Values from experiment

compound & method & magnetic order \\
\hline
CoFe2O4 (Fd-3m, powder, cubic spinel, 300 K) & experiment & ferrimagnetic \\
ThN (Fm-3m) & experiment & none \\